Indium monoselenide is characterized by an energy gap of 1.25 eV.

Another example is Sn3Se5S, with an energy gap of about 1.41 eV.

ThAsSe is a metal ($E_g$ = 0 eV).

The energy gap of Rb2CdP2Se6 is around 2.58 eV.

Rhenium selenide sulfide's energy gap is around 1.39 eV.

How wide is the energy gap in Sr2SnSe3F2? It's about 2.24 eV.